{"formula": "CaCu2O3 (Pmmn): Activation energy Ea of nearest-neighbour hopping conduction, with resistivity proportional to exp(+Ea/kT), in a cation-deficient CaCu2O3 crystal of composition Ca0.854Cu2.039O3.005 (0.107 cation vacancies per formula unit). The authors attribute the hopping to Cu vacancies; it is a transport energy, not a vacancy formation energy", "source": "measured", "value [eV]": 0.38}
{"formula": "Fe (Fm-3m): Formation energy of one Fe vacancy in paramagnetic fcc (gamma) iron at high temperature (positive = costs energy; uncertainty 0.14 eV)", "source": "measured", "value [eV]": 1.83}
{"formula": "BaF2 (Fm-3m): Activation energy (positive) for motion of free interstitial fluoride ions, not bound to the dopant, in BaF2 with 0.01 mol% Y above about 130 C; uncertainty 0.03 eV, and nominally undoped crystals give the same slope", "source": "measured", "value [eV]": 0.82}
{"formula": "Si (Fd-3m): Depth below the conduction-band minimum (Ec - 0.38 eV; positive means deeper in the gap) of a measured trap assigned to the acceptor level of dilute substitutional Fe in Si. The assignment is tentative, resting only on annealing and concentration arguments", "source": "measured", "value [eV]": 0.38}